LaPt2B2C is a metallic conductor, and has no bandgap.

EuC4O4 is a semiconductor whose bandgap is around 2.64 eV.

Gd2CCl2 has a 0.39 eV bandgap.

The bandgap of RbC8 is 0 eV, as it is metallic.

Ta4AlC3 is a metal (Eg = 0 eV).

KC3 is a metal, with no bandgap.